The band gap is 3.35 eV for Ba0.4Sr0.6Nb2O6 and 2.75 eV for Bi₂GaNbO₇.